U
Band gap: 0 eV

UO3
Band gap: 2.3 eV

FeGa5U
Band gap: 0 eV

U3Sb4Co3
Band gap: 0 eV

UGe3
Band gap: 0 eV

V3Pd
Band gap: 0 eV